The bandgap of YbZnSn is 0 eV, as it is metallic.

The bandgap in YbSe amounts to 1.35 eV.

YbPdCu4 is a metal (E_g = 0 eV).

YbNi2 is a metal, with no bandgap.

For YbFeO3, the bandgap is 2.1 eV.

What is the bandgap of KYbSiS4? It is 2.34 eV.